Sr2ZnCu2(SO)2 exhibits a band gap of approximately 2.7 eV.

Sr2CrNbO6's band gap is 2.36 eV.